The conduction band of Tl₄PbI₆ lies 2.35 eV above its valence band. Pb3.0SBr2.6I1.5 is a semiconductor whose forbidden gap is 2.33 eV. With a forbidden gap of 2.62 eV, Cs₂SnI₂Cl₂ is a semiconductor. HoMnO₃ is a semiconductor. Its forbidden gap is about 1.35 eV. For HoNiSb, E_g = 0.15 eV. Take the forbidden gap of Ho₂S₃ to be 2.58 eV. How wide is the forbidden gap in Ho₃GaS₆? It's about 3.03 eV. HoCrO₃ exhibits a forbidden gap of 3.29 eV. The valence and conduction bands of HoNbO₄ are separated by 4.93 eV. The valence and conduction bands of HoFeO₃ are separated by 2.07 eV.